Values from experiment

Experiment gives Na5GaO4 (Pbca) a unit cell of a = 5.95 Å, b = 18.064 Å, c = 10.263 Å, 13.79 Å³ per atom. Experiment gives AlCdCl4 (P-1) a unit cell of b = 6.555 Å. Experiment gives Te2Ru (Pa-3) a unit cell of a = 6.391 Å, 21.75 Å³ per atom. Experiments find that LaRh3B2 (P6/mmm, hexagonal kagome-layered structure) has a unit cell of a = 5.484 Å, c = 3.139 Å. Experiments find that NiPbF6 (R-3) has a unit cell of a = 5.21 Å, c = 14 Å, 13.71 Å³ per atom. Experiment gives Cd2P3Cl (Cc) a unit cell of 22.13 Å³ per atom. Experiment gives BaYAgSe3 (Cmcm) a unit cell of a = 4.239 Å, b = 14.03 Å, c = 10.636 Å, 26.36 Å³ per atom. Experiment gives K2SnCl6 (Fm-3m) a unit cell of a = 9.988 Å. Experiment gives Ba5Ta2Nb2O15 (P-3m1) a unit cell of a = 5.79 Å, c = 11.79 Å. Experiment gives BaCo0.85Ni0.15S2 (P4/nmm, 300 K) a unit cell of a = 4.513 Å, c = 8.933 Å. Experiments find that BaC2O4N8H6 (C2/c, 298 K) has a unit cell of 10.38 Å³ per atom. Experiments find that Ce0.8Gd0.2O1.9 (Fm-3m, cubic fluorite) has a unit cell of a = 5.426 Å. Experiments find that Ba14MnBi11 (I41/acd) has a unit cell of a = 18.633 Å, c = 24.34 Å, 40.63 Å³ per atom. Experiments find that TaCo3 (R-3m) has a unit cell of a = 5.186 Å, c = 18.87 Å, 12.21 Å³ per atom. Experiment gives CdSb (Pbca) a unit cell of a = 6.471 Å, b = 8.253 Å, c = 8.526 Å. Experiment gives CrB (Cmcm) a unit cell of a = 2.978 Å, b = 7.87 Å, c = 2.935 Å. Experiment gives Ba0.99Ce0.01WO4 (I41/a, 295 K) a unit cell of a = 5.615 Å, c = 12.721 Å. Experiment gives ErH7C6N2O8 (P21/c, 296 K) a unit cell of 10.14 Å³ per atom. Experiments find that H3C4N3O (Pna21, 120 K) has a unit cell of a = 12.584 Å, b = 9.699 Å, c = 3.674 Å, 10.19 Å³ per atom. Experiments find that Fe0.96Os0.04Si (P213, doped, cubic B20, 300 K) has a unit cell of a = 4.497 Å. Experiments find that YbBr2 (Pnnm) has a unit cell of a = 6.63 Å, b = 6.93 Å, c = 4.37 Å, 33.46 Å³ per atom. Experiment gives LiLaTi2O6 (P4/mmm) a unit cell of a = 3.881 Å, c = 7.759 Å. Experiments find that Th11Ru12C18 (I-43m) has a unit cell of a = 10.764 Å, 15.21 Å³ per atom. Experiments find that LaNbTeO6 (P-1) has a unit cell of 14.45 Å³ per atom.